CsLi0.2W1.8O6 possesses a band gap of around 3.5 eV.

Cs3(Sb0.43Bi0.57)2Br9 is a semiconductor whose band gap is approximately 2.11 eV.

Cesium cadmium trichloride possesses a band gap of around 4.75 eV.

Consider CsCu₅Se₃, which has a band gap of 1.4 eV.